The bandgap is 2.15 eV for Na8Eu2(Ge2S6)2, 2.57 eV for SrTmCuS3, 0 eV for MnTa3S6 and 2.66 eV for K2Ag2SnS4.